Table 4. Gap of some solids
Material	E_g (eV)
calcium chloride (CaCl2)	10.5
La3Se4Cl	1.75